How wide is the band gap in MnCr2O4? It's 2.5 eV. MnSb2Se4 is characterized by a band gap of 0.31 eV.